The bandgap of OsMo is 0 eV, as it is metallic. MoWS₄ has a 1.4 eV bandgap. For Cs₂Mo₁₂Se₁₄, the bandgap is zero. Mo₇Ir₃ is a metallic conductor, and has no bandgap.